Eg(Sr₂MgMoO₆) = 2.7 eV.

Mo₅Ge₃ has a band gap of 0 eV. It is a metal.